rhodium monophosphide
Band gap: 0 eV

ytterbium dirhodium disilicide (YbRh2Si2)
Band gap: 0 eV

BiRhO3
Band gap: 1.3 eV

Rh2O3 (I)
Band gap: 1.4 eV

GdRh3B
Band gap: 0 eV

RhTeCl
Band gap: 0.7 eV

Sr3B6Rh8
Band gap: 0 eV

AgRhO2
Band gap: 1.7 eV

LaRh3Si2
Band gap: 0 eV

RhSeCl
Band gap: 1.4 eV